Band gap
- Ba3SiSe5: 2.58 eV
- Pb2Ge(SeO3)4: 4.1 eV
- CuIn2Se3.5: 1.22 eV
- Cs4HgSe4HO0.5: 1.7 eV
- FeNi2Se4: 0 eV
- Cu2.05Mn0.98Sn0.99Se4: 1.21 eV
- MoSe2: 1.1 eV
- CuGa0.75In0.25Se2: 1.46 eV
- KHfCuSe3: 1.3 eV
- Ga2Se1.2Te1.8: 1.3 eV